Table 9. Gap of some solids
Material	Eg (eV)
NaV₂O₅	0.9
zinc iodate (Zn(IO₃)₂)	3.9